Reported measurements

[experimental] PbC2O3N8H2 (C2/c, 293 K): unit cell = 10.7 Å³ per atom
[experimental] Ba0.998Bi0.001K0.001ScO2F (Pm-3m): unit cell = a = 4.17 Å
[experimental] N2H10CuC6O8 (Cc, 298 K): unit cell = 9.5 Å³ per atom
[experimental] La3InC (Pm-3m, powder): unit cell = a = 5.2 Å
[experimental] PH11C3NClO (P-1, 106 K): unit cell = 9.9 Å³ per atom
[experimental] CaV3O7 (Pnma, 125 K): unit cell = a = 10.41 Å, b = 10.37 Å, c = 5.29 Å, 13.0 Å³ per atom
[experimental] Ge0.7Sn0.3Te (R3m): unit cell = c = 10.72 Å
[experimental] CsCdN3O6 (Pm-3): unit cell = a = 5.39 Å, 14.2 Å³ per atom
[experimental] K2PdBr1.52Cl2.48 (P4/mmm, 290 K): unit cell = a = 7.21 Å, c = 4.2 Å
[experimental] SnS (Pnma, orthorhombic layered, Pnma setting): unit cell = b = 3.99 Å, c = 4.33 Å
[experimental] Cs2PoI6 (Fm-3m): unit cell = a = 11.79 Å, 45.5 Å³ per atom
[experimental] CsGdMo2O8 (P2/c, 300 K): unit cell = 16.3 Å³ per atom
[experimental] K3La(VO4)2 (P21/c, 297 K): unit cell = a = 7.6 Å, b = 5.92 Å, c = 20.01 Å
[experimental] Ba2GeSe2Te2 (P21/m): unit cell = a = 7.32 Å, b = 7.19 Å, c = 9.29 Å
[experimental] SrMnBi2 (I4/mmm): unit cell = a = 4.58 Å, c = 23.13 Å, 30.3 Å³ per atom
[experimental] PrCo2P2 (I4/mmm, powder, 295 K): unit cell = a = 3.9 Å, c = 9.76 Å
[experimental] VAlNi2 (Fm-3m): unit cell = a = 5.8 Å
[experimental] TmCrO3 (Pnma, powder): unit cell = a = 5.51 Å, b = 7.51 Å, c = 5.21 Å
[experimental] LiIn(WO4)2 (C2/c, powder, 293 K): unit cell = a = 9.58 Å, b = 11.59 Å, c = 4.96 Å
[experimental] Lu0.1Sc0.9MnSi (Pnma, 295 K): unit cell = a = 6.62 Å, b = 3.8 Å, c = 7.64 Å
[experimental] H12PtC4S2Br4 (P21/c, 100 K): unit cell = 13.7 Å³ per atom
[experimental] TbMnO3 (Pnma, 295 K): unit cell = c = 5.29 Å
[experimental] La3Zn4Pd4 (Immm): unit cell = b = 7.44 Å
[experimental] Mn4Ta2O9 (P-3c1, powder): unit cell = a = 5.33 Å, c = 14.35 Å